Ni₃Sn₂S₂
Gap: 0 eV

CsSnI₂Br
Gap: 1.4 eV

K₂Hg₃Sn₂S₈
Gap: 2.4 eV

Ti(SnO₂)₂
Gap: 1.5 eV